$E_g$(CsAgCdS₂) = 2.42 eV.

Ag₅Zn₈ is a metallic conductor, and has no band gap.